Strontium metaniobate (SrNb₂O₆) is a wide-gap material with a bandgap of around 4.18 eV.

The bandgap in SrSn0.8Al0.2O3 amounts to 4.0 eV.

NdCuO₂ is a wide-gap material. Its bandgap is approximately 3.14 eV.

For DyOBr, the bandgap is approximately 5.41 eV.

Y₂InSbO₇ is a semiconductor. Its bandgap is around 2.62 eV.

GaFeO₃'s bandgap is about 2.7 eV.

The bandgap in Sr₃Ti₂O₇ amounts to about 3.2 eV.

BaFe₂(PO₄)₂'s bandgap is 1.5 eV.

The valence and conduction bands of bismuth iron chromium oxide are separated by approximately 1.5 eV.

What is the bandgap of BiMnVO₅? It is approximately 1.8 eV.